Table 1. Band gap of some solids
Material	E_g (eV)
La3Ir4Sn13	0
LaBiFe2O6	2.17